Reported measurements

In the laboratory, NpAs (Fm-3m, on a polycrystal) shows a Néel temperature of 175 K.
In the laboratory, CaFe2As2 (I4/mmm, where the structure also becomes orthorhombic, by magnetic susceptibility and specific heat, on a single crystal) shows a Néel temperature of 169 K.
In the laboratory, Pr2Fe2Se2O3 (I4/mmm, of the Fe moments, for Fe) shows a Néel temperature of 89 K.
According to lab measurements, Yb2Ge2O7 (Fd-3m, by muon spin relaxation, on a pressed pellet) has a Néel temperature of 0.57 K.